| Material | Band gap (eV) |
|---|---|
| SrNi2As2 | 0 |
| Sr2FeNbO6 | 2.06 |
| SrSn0.8Al0.2O3 | 4.0 |
| Sr2V2Se3O13 | 2.96 |
| Sr5Ta4O15 | 4.75 |
| Sr5Nb4O15 | 4.04 |